The energy gap of Hf5Ge3 is 0 eV, as it is metallic. The accepted value for the energy gap of GeBi4Te7 is 0.21 eV. CaGe3 is a metal, with no energy gap. Co2Ge3Te3 has an energy gap of 0.77 eV.